| Material | Eg (eV) |
|---|---|
| ZnSc2Se4 | 1.35 |
| Li0.1Zn0.9Ge1.1Ga0.9N3 | 3.1 |
| Zn2NCl | 3.21 |
| zinc antimonate | 3.38 |